| Compound | Bandgap (eV) |
|---|---|
| Y0.667Cu3Ti4O12 | 1.8 |
| YIG | 2.8 |
| Cs2NaY0.997Ce0.003Br6 | 6.16 |
| Y3Ni | 0 |
| Y4O4Se2.83 | 1.28 |
| YFO (YFeO3) | 2.6 |
| Rh2Y3 | 0 |
| LaY | 0 |
| YMg2Cu9 | 0 |
| yttrium(III) phosphate (YPO4) | 8.1 |